B4Ru4Y
Band gap: 0 eV

CoIn8Y2
Band gap: 0 eV

YCuTe2
Band gap: 0.6 eV

YbFe2Al10
Band gap: 0 eV